For Ga4Fe3, the band gap is zero.

The band gap of Tm(FeGe)2 is 0 eV, as it is metallic.